SrScCuS3 possesses a band gap of about 2.24 eV. Ba3ScInO5Cu2S2 has a wider band gap (2.41 eV) than copper nitride (1.75 eV). CuNb3O8 is a semiconductor with a band gap of approximately 1.3 eV.